PbVO2(SeO3)F ($E_g$ = 2.69 eV) is a semiconductor.

The band gap of Cu6GeWSe8 is approximately 1.59 eV.

Another example is CZTSe, with a band gap of 1.0 eV.

The accepted value for the band gap of LaS0.813Se0.187F is 2.53 eV.